Reported measurements

Q: What unit cell has been measured for H8SN2O4 (Pnma, 298 K)?
A: a = 7.782 Å, b = 5.993 Å, c = 10.636 Å, 8.27 Å³ per atom.

Task: give the experimental result for NbC0.57N0.43 (Fm-3m).
Answer: unit cell a = 4.446 Å

Q: What unit cell has been measured for CdBr2 (P63mc, 4-layer polytype)?
A: a = 3.985 Å, c = 12.561 Å.

Q: What unit cell has been measured for Mg2V2O7 (P21/c, powder, alpha, monoclinic)?
A: a = 6.605 Å, b = 8.414 Å, c = 9.483 Å.

Q: What unit cell has been measured for CH7N2CdCl3 (P-1, triclinic, edge-sharing double chains)?
A: a = 3.866 Å, b = 9.352 Å, c = 10.079 Å.

Task: give the experimental result for Na5Yb(WO4)4 (I41/a, 300 K).
Answer: unit cell a = 11.396 Å, c = 11.293 Å

Task: give the experimental result for U0.85Lu0.15O2 (Fm-3m).
Answer: unit cell a = 5.424 Å

Q: What unit cell has been measured for Fe (Im-3m, 300 K)?
A: a = 2.866 Å, 11.77 Å³ per atom.

Task: give the experimental result for Li2V6O13 (C2/m, 293 K).
Answer: unit cell a = 11.857 Å, b = 3.66 Å, c = 10.909 Å

Q: What unit cell has been measured for RbLiNd2Mo4O16 (C2/c)?
A: 14.05 Å³ per atom.

Q: What unit cell has been measured for SrVO3 (Pm-3m)?
A: a = 3.84 Å, 11.32 Å³ per atom.

Q: What unit cell has been measured for TmMnO3 (Pnma, powder, orthorhombic perovskite, Pnma setting, 300 K)?
A: a = 5.809 Å, b = 7.318 Å, c = 5.228 Å.

Task: give the experimental result for TiN (Fm-3m).
Answer: unit cell a = 4.238 Å, 9.51 Å³ per atom

Task: give the experimental result for Ba2NaReO6 (Fm-3m).
Answer: unit cell a = 8.297 Å

Q: What unit cell has been measured for BaV10O15 (Pbca)?
A: a = 9.418 Å, b = 11.616 Å, c = 9.873 Å, 10.39 Å³ per atom.

Task: give the experimental result for C15H7Cl2N4O2 (P21/c, 293 K).
Answer: unit cell 11.85 Å³ per atom

Task: give the experimental result for Ti4MnBi2 (I4/mcm).
Answer: unit cell c = 4.978 Å

Q: What unit cell has been measured for ZrReSi (P-62m)?
A: c = 3.457 Å.

Task: give the experimental result for Rb4LiH3Se4O16 (P41).
Answer: unit cell a = 7.818 Å, c = 30.174 Å, 16.47 Å³ per atom

Task: give the experimental result for K3Cu3P2 (R-3m).
Answer: unit cell a = 5.72 Å, c = 19.93 Å, 23.53 Å³ per atom

Task: give the experimental result for C10H6CdCl2N6S2 (P-1, 293 K).
Answer: unit cell 15.03 Å³ per atom

Q: What unit cell has been measured for BaHgSn (P63/mmc)?
A: c = 9.721 Å.

Q: What unit cell has been measured for SrLi2Ti6O14 (Cmce)?
A: a = 16.57 Å, b = 11.15 Å, c = 11.458 Å, 11.51 Å³ per atom.

Q: What unit cell has been measured for MnAg4Sb2S6 (P21/c, 100 K)?
A: 21.34 Å³ per atom.